V₂AlC has no bandgap: it is a metal.

How wide is the bandgap in Bi0.5Y0.5VO4? It's around 2.7 eV.

The conduction band of MnV₂O₆ lies approximately 1.31 eV above its valence band.

The bandgap of V₃Ge is 0 eV, as it is metallic.

Take the bandgap of Mn₂V₂O₇ to be 1.75 eV.

With a bandgap of 0.2 eV, V₅O₉ is a narrow-gap material.

CuV₂S₄ is a metallic conductor, and has no bandgap.

VB has no bandgap: it is a metal.

ErV₂BiO₈ is characterized by a bandgap of 2.63 eV.

V₃Ga is a metal (Eg = 0 eV).